Values from experiment

| formula | unit cell, lab-measured |
|---|---|
| C10H9NO2 (P-1, 296 K) | 9.71 Å³ per atom |
| Al(FeB)2 (Cmmm, polycrystal) | a = 2.924 Å, b = 11.033 Å, c = 2.87 Å |